Band gap
- CeIr3: 0 eV
- Zr3Ir: 0 eV
- UIr: 0 eV
- GeHfIr: 0 eV